| Crystal | $E_g$ (eV) |
|---|---|
| CuCrO2 | 3.2 |
| EuScCuS3 | 1.63 |
| Cu2.07Zn1.06Ge0.86Si0.10Se4 | 1.36 |
| CuGaS0.5Se1.5 | 1.87 |
| CuAlGaO4 | 1.87 |
| Li3CuO3 | 0.88 |